Reported measurements

MgCO3 (R-3c, powder): Slope of the infrared carbonate out-of-plane bending band (ν2) against the Mg fraction in disordered (Mg,Cd)CO3, linear from CdCO3 (860.4 cm-1) to MgCO3; positive means that replacing Mg by Cd lowers the wavenumber | experimental | value 25.6 cm-1 per unit Mg fraction